Some typical values of the bandgap are 5.16 eV for Ca5(PO4)2(SiO4), 4.5 eV for CaGdAlO4, 5.7 eV for Gd3Ga5O12, 1.3 eV for BaCoSO, 3.5 eV for ZnSnO3 and 2.06 eV for Bi2Pd(SeO3)4.